Forbidden gap
- NaOsO3: 0.1 eV
- Pb2Pd(SeO3)2Cl2: 1.96 eV
- CrO3: 2.0 eV
- CsAl0.33W1.67O6: 3.5 eV
- SmZnAsO: 1.9 eV
- Ba3In2O5Cu2S1.5Se0.5: 1.65 eV